| Material | Band gap (eV) |
|---|---|
| RbI | 6.1 |
| RbCl | 8.29 |
| RbCuZrSe3 | 0.95 |
| RbZn4As3 | 0.58 |